PrRu4As12 has no energy gap: it is a metal.

Another example is PrO2, with an energy gap of around 2.0 eV.